ZrNi2Ga (Fm-3m, down to 0.35 K, by heat capacity, on a polycrystal) by measurement -> magnetic order none
CaNi3 (R-3m, though nearly ferromagnetic, down to 2 K, from magnetisation and heat capacity, on a single crystal) by measurement -> magnetic order none
EuPdSb (Pnma, down to 4.2 K, by magnetic susceptibility) by measurement -> magnetic order antiferromagnetic
ThMn2 (P63/mmc) by measurement -> magnetic order antiferromagnetic
DyPt2Al3 (Cmmm, orthorhombic YPt2Al3-type) by measurement -> magnetic order ferromagnetic
ZnCr2S4 (Fd-3m, with helical and commensurate orders coexisting, at 2 K, by neutron diffraction, on a powder) by measurement -> magnetic order antiferromagnetic
LaSr2Mn2O7 (I4/mmm, bilayer Ruddlesden-Popper, tetragonal, 20 K) by measurement -> magnetic order antiferromagnetic
PrFeAsO (P4/nmm, of the Fe moments, with the iron moments in a stripe pattern, at 5 K, by neutron diffraction, on a polycrystal, for Fe) by measurement -> magnetic order antiferromagnetic
Ni12P7Pr2 (P-6, down to 2 K, by SQUID magnetometry) by measurement -> magnetic order none
Li2IrO3 (Fddd, in an incommensurate spiral, at 5 K, by resonant x-ray scattering, on a single crystal) by measurement -> magnetic order antiferromagnetic
Nd(BO2)3 (C2/c, down to 0.4 K) by measurement -> magnetic order none
Be2Fe (P63/mmc) by measurement -> magnetic order ferromagnetic
GdNi2 (Fd-3m, with only a small moment on Ni, at low temperature) by measurement -> magnetic order ferrimagnetic
Fe2O3 (Pna21, powder, epsilon, orthorhombic, 200 K) by measurement -> magnetic order ferrimagnetic
Sr2CoTeO6 (P21/c, at 2.9 K, by neutron diffraction, on a powder) by measurement -> magnetic order antiferromagnetic
BaCoO2 (P3121, by magnetic susceptibility, on a powder) by measurement -> magnetic order antiferromagnetic